What is the energy gap of CoS2? It has none, as it is a metal. The accepted value for the energy gap of CoP3 is 0.43 eV. For Co2GeO4, the energy gap is 3.16 eV. LuCo3B2 is metallic, so its energy gap is 0 eV.